ZnSb2O6 is characterized by a forbidden gap of 3.38 eV. GaAs0.2Sb0.8 has a forbidden gap of approximately 0.68 eV. It takes about 1.6 eV to lift an electron across the forbidden gap of Pb3Sb8S15. It takes 1.13 eV to lift an electron across the forbidden gap of PbSb2S4.